formula	Vickers hardness (experimental) [GPa]
TaC (Fm-3m, polycrystal, 98.3% dense, load 9.8 N)	13.9
CdTe (F-43m)	0.588
CaCO3 (R-3c, load 0.98 N)	1.08
TaWB2 (Cmcm, 98.2% dense, load 0.98 N)	32.9